Some typical values of the energy gap are 2.7 eV for Bi₂MoO₆, 0 eV for AlBMo, 0 eV for DyMo₆S₈, 2.56 eV for Bi2Mo0.94W0.06O6, 0 eV for molybdenum (Mo) and 0 eV for molybdenum monocarbide (MoC).